Band gap
- Al2CdSe4: 2.95 eV
- CuGaSe0.75Te1.25: 1.44 eV
- TlBiP2Se6: 1.23 eV
- SrZnSnSe4: 2.14 eV